Ag₈SnSe₆ is a semiconductor. Its band gap is approximately 0.82 eV.

Silver indium oxide is a semiconductor. Its band gap is about 1.92 eV.